ReO3 (Pm-3m, 300 K): Hydrostatic pressure at 300 K above which cubic Pm-3m ReO3 transforms, apparently continuously, to a phase with M3-type rotations of the ReO6 octahedra by measurement -> value 5.2 kbar
BaTe (Fm-3m): Pressure at which BaTe, on compression, undergoes a first-order transition from the rock-salt (B1) to the CsCl-type (B2) structure by measurement -> value 48 kbar
Cs3C60 (Pm-3n, powder, A15 cubic): first-order antiferromagnetic insulator to superconductor (Mott) transition by measurement -> value 6.5 kbar
CdTe (Fm-3m): Pressure at which zinc blende CdTe transforms to rocksalt on compression at room temperature (onset of the resistance drop, +/- 1.8 kbar); rocksalt is the high-pressure phase by measurement -> value 33.3 kbar